Experimental results

[experimental] NaIn (Fd-3m): unit cell = a = 7.31 Å, 24.4 Å³ per atom
[experimental] C22H18Cl2N2Pd (P-1, 200 K): unit cell = 10.5 Å³ per atom
[experimental] Al4Bi2O9 (Pbam): unit cell = a = 7.71 Å, b = 8.11 Å, c = 5.71 Å, 11.9 Å³ per atom
[experimental] Rb2PdCl4 (P4/mmm): unit cell = a = 7.24 Å, c = 4.36 Å